How wide is the bandgap in Sn₃PO₄F₃? It's approximately 4.31 eV.

Going from thorium nitride fluoride to indium fluoride (InF₃), the bandgap rises from 3.0 eV to 8.2 eV.

With a bandgap of about 5.3 eV, Ba₅(BO₃)₃F is an insulator.